Some typical values of the gap are 2.66 eV for DyV2BiO8 and 3.8 eV for BaZn(SeO3)2.